The bandgap is 1.95 eV for RbPAuSe₃, 0 eV for LaOs₄P₁₂, 1.1 eV for scandium phosphide (ScP), 3.35 eV for RbTiPO₅, 0.5 eV for Eu₃InP₃, 2.71 eV for Ag₅P(S₂Cl)₂, 0 eV for dinickel phosphide (Ni₂P), 2.02 eV for cadmium diphosphide, 1.37 eV for Na₃InP₂ and 3.24 eV for Cs₂InP₂S₇.